Measured properties

Measurements on NaAl(SiO3)2 (C2/c, 295 to 1073 K) yield a linear thermal expansion coefficient of 8.5 10⁻⁶/K.